Band gap
- BaZr0.96Fe0.04O3: 3.4 eV
- ScCuCa0.05O2: 3.93 eV
- mercuric sulfate (HgSO4): 4.13 eV
- Co(SbO3)2: 1.82 eV
- Y4AlSiNO8: 4.56 eV
- K3Li2Nb5O15: 3.2 eV